Table 8. Bandgap of some solids
Material	Eg (eV)
Tl2HgGeSe4	1.28
Fe2Ge2Yb	0